dimagnesium nickel tetrahydride (Mg₂NiH₄)
Bandgap: 1.68 eV

NaH₄C₃N₃O₄
Bandgap: 5.06 eV

SiHO0.14
Bandgap: 2.47 eV

C₂₆H₁₆
Bandgap: 1.4 eV

naphthalene
Bandgap: 5.0 eV

Cu₂PHO₅
Bandgap: 3.2 eV

yttrium(III) hydride (YH₃)
Bandgap: 2.45 eV

C₁₆H₂₄Cl₄CuN₂
Bandgap: 2.53 eV

NH₄H₂PO₄
Bandgap: 6.8 eV

H₂
Bandgap: 15.0 eV